Experimental results

## CaMg(CO3)2 (R-3, powder, along c, 873 K): Mean linear compressibility of the hexagonal c axis at 873 K, -(1/c0) dc/dP, from a linear fit up to about 7 GPa. Positive means that c shrinks under pressure
Lab-measured results
value: 6.2 1e-3 1/GPa

## B13N2 (R-3m, powder, 295 K): Linear compressibility of the hexagonal c axis at room temperature, -dln(c)/dP (positive means c shrinks under pressure), as found in an earlier study of 2009
Lab-measured results
value: 1.8 1e-3 1/GPa

## GaCuO2 (R-3m): Linear compressibility of the hexagonal c axis, -(1/c)(dc/dP), under hydrostatic pressure; positive means the axis shortens
Lab-measured results
value: 0.75 1e-3 1/GPa

## SiO2 (P42/mnm): Linear compressibility of the c axis of stishovite, -(1/c0) dc/dP, from a linear fit between 0 and 5 GPa at room temperature (positive means the axis shortens)
Lab-measured results
value: 0.65 1e-3 1/GPa

## Cr (Im-3m): Relative change of the lattice constant of Cr with hydrostatic pressure, (1/a0)(da/dP), below 8 K and up to about 6.7 GPa; negative means contraction under pressure
Lab-measured results
value: -1.76 1e-3 1/GPa

## Ga2S3 (Cc, powder, 295 K): Zero-pressure linear compressibility of the unique b axis under hydrostatic pressure, -(1/b) db/dP (Cc cell with b = 6.41 A; positive means it shortens)
Lab-measured results
value: 12.76 1e-3 1/GPa

## ZnCO3 (R-3c, powder): Mean linear compressibility of the hexagonal a axis, -(Δa/a0)/ΔP, under hydrostatic pressure from 0 to about 8 GPa at room temperature; positive means that a shortens (first of two runs)
Lab-measured results
value: 1.6 1e-3 1/GPa

## Ba(FeAs)2 (I4/mmm, powder): Linear compressibility of the a axis of tetragonal BaFe2As2, -(1/a)(da/dP), from a linear fit up to 6 GPa at low temperature (150 K and 75 K); positive means that a shrinks under pressure
Lab-measured results
value: 3.18 1e-3 1/GPa

## CdCO3 (R-3c, powder, 295 K): Mean linear compressibility of the hexagonal c axis, -d(c/c0)/dP, over 0 to 7.6 GPa at room temperature (positive means c shrinks under pressure); first of two runs, with c0 from the recovered sample
Lab-measured results
value: 6.51 1e-3 1/GPa

## Sr2SnO4 (I4/mmm, powder, along c, 295 K): Linear compressibility of the second independent axis of tetragonal I4/mmm Sr2SnO4 (the c axis, though the source prints it as kappa_b), -(1/c) dc/dP, in the low-pressure phase (single phase up to 8.29 GPa) at room temperature; positive means the axis shrinks under hydrostatic pressure
Lab-measured results
value: 2.07 1e-3 1/GPa

## B13N2 (R-3m, powder, 295 K): Linear compressibility of the hexagonal a axis at room temperature, -dln(a)/dP (positive means a shrinks under pressure), as found in an earlier study of 2009
Lab-measured results
value: 1.56 1e-3 1/GPa

## SiO2 (P42/mnm): Compressibility of the four shorter, equatorial Si-O bonds of stishovite, -(1/d0) dd/dP, from a linear fit between 0 and 15 GPa (positive means the bond shortens)
Lab-measured results
value: 0.7 1e-3 1/GPa

## Ga2HgSe4 (I-4, powder, 295 K): Linear compressibility of the c axis of HgGa2Se4, -(1/c)(dc/dP) at zero pressure, under hydrostatic compression (not biaxial strain), from data up to 13.2 GPa; positive means the axis shortens under pressure
Lab-measured results
value: 7.1 1e-3 1/GPa

## V2Zn3O8 (Cmce, powder, Cmce setting, 295 K): Linear compressibility of the a axis (6.04 Å, Cmce setting) of Zn3V2O8 under hydrostatic pressure, not biaxial strain: fractional shortening per GPa, positive meaning contraction, from room-temperature data up to 15 GPa
Lab-measured results
value: 2.9 1e-3 1/GPa

## CdCO3 (R-3c, powder, 295 K): Mean linear compressibility of the hexagonal c axis, -d(c/c0)/dP, from 0 to 7.6 GPa at room temperature (positive means c shrinks under pressure; run 1, c0 taken from the recovered sample)
Lab-measured results
value: 6.51 1e-3 1/GPa